Experimental results

- Bi(BO2)3 (C2, powder): Linear compressibility of alpha-BiB3O6 along the principal x axis (the direction that lengthens, near a) under hydrostatic pressure, averaged over 0-2 GPa; defined as -(1/L)dL/dP, so the negative value means the crystal expands along x as pressure rises: value (lab-measured) -11.7 TPa^-1